Reported measurements

Q: What Debye temperature has been measured for Ag8GeS6 (Pna21, polycrystal, elastic, 300 K)?
A: 176 K.

Task: give the experimental result for LaNiSi (I41md, polycrystal, calorimetric).
Answer: Debye temperature 230 K

Q: What Debye temperature has been measured for Rh17S15 (Pm-3m, cubic miassite type, calorimetric)?
A: 424 K.

Q: What Debye temperature has been measured for Eu (Im-3m)?
A: 118 K.

Q: What Debye temperature has been measured for Eu (Im-3m, polycrystal, elastic)?
A: 117 K.

Task: give the experimental result for CaPd2Ge2 (I4/mmm, ThCr2Si2-type tetragonal, calorimetric).
Answer: Debye temperature 259 K

Task: give the experimental result for ZrB12 (Fm-3m, cubic dodecaboride (UB12 type), calorimetric, 0 K).
Answer: Debye temperature 970 K

Task: give the experimental result for Nb3Sn (Pm-3n, A15, partly tetragonal below about 40 K, calorimetric, 0 K).
Answer: Debye temperature 234 K

Q: What Debye temperature has been measured for UO2 (Fm-3m, elastic)?
A: 385 K.

Q: What Debye temperature has been measured for Zr4Rh2O (Fd-3m, polycrystal, calorimetric)?
A: 189 K.

Task: give the experimental result for NaI (Fm-3m, calorimetric).
Answer: Debye temperature 163 K

Task: give the experimental result for GdAl2 (Fd-3m, elastic).
Answer: Debye temperature 406 K